Table 2. Band gap of some solids
Material	Eg (eV)
NbBr₅	2.0
LaNb₃O₉	3.22
CoNb₄Si	0
NbAs₂	0
NbGe₂	0
YbNbO₄	4.9